| Crystal | Band gap (eV) |
|---|---|
| strontium selenide (SrSe) | 3.81 |
| PbTe0.45Se0.35S0.2 | 0.34 |
| Li₂ZnSnSe₄ | 2.0 |
| Ba₃Ta₂Se₉ | 1.6 |
| K₂Cu₂Sn₂Se₆ | 1.04 |
| copper(I) selenide (Cu₂Se) | 1.2 |
| SnS1.2Se0.8 | 1.71 |
| Tl₂SiSe₃ | 2.1 |
| CuIn₃Se₅ | 1.21 |
| LaFS0.25Se0.75 | 2.28 |